For ZrB, the gap is zero. NaB3P2S10's gap is 3.42 eV. CeCo3B2 is a metal ($E_g$ = 0 eV). What is the gap of HoB6? It has none, as it is a metal. CrB is a metal, with no gap. Ni3B is metallic, so its gap is 0 eV. CaB6 is a semiconductor whose gap is around 1.0 eV. YRh4B4 is metallic, so its gap is 0 eV. SnB2O3F2 ($E_g$ = 5.1 eV) is an insulator. BC2N's gap is 2.0 eV.